Band gap
- Cs2PtCl6: 2.16 eV
- Pt5Th: 0 eV
- SrPtGe3: 0 eV
- MgPtSi: 0 eV
- CePt3B: 0 eV
- YPt2B2C: 0 eV
- PtTl2: 0 eV
- Pt0.5Ni0.5: 0 eV
- Rb2PtI6: 1.33 eV
- CePt2Si2: 0 eV